Table 4. Band gap of some solids
Material	$E_g$ (eV)
CsBa2SnS4Cl	2.6
corrosive sublimate (HgCl2)	4.4
potassium chlorate(VII)	6.0
Cs2SnI2Cl2	2.62
SrBiClO2	3.5
Sb4Cl2O5	3.4